| Compound | Band gap (eV) |
|---|---|
| YCuTe2 | 0.6 |
| MgY2S4 | 2.38 |
| Y3Pt4Ge13 | 0 |
| yttrium orthovanadate (YVO4) | 3.7 |
| SrY2S4 | 3.1 |
| Y4Si3S12 | 2.5 |
| yttrium orthotantalate (YTaO4) | 5.1 |
| BaYSi4N7 | 4.9 |
| YRh4B4 | 0 |
| YCu2 | 0 |